The band gap is 0 eV for Al6Re, 0 eV for Re24Sc5, 0 eV for V3Re7, 0 eV for ReO3, 0 eV for Bi3Re3O11, 0 eV for NbReSi, 0 eV for Re2B, 0.15 eV for ReSi1.75, 0.13 eV for ReSi2 and 0 eV for Re.